Reported measurements

compound, source, value [Å per wt% Mn]
"Fe3C (Pnma, (Pnma setting): Change in the lattice constant b (Pnma setting, b about 6.75 Å) of cementite per wt% of Mn substituted for Fe, up to 4.85 wt% Mn; zero means no change was found", lab-measured, 0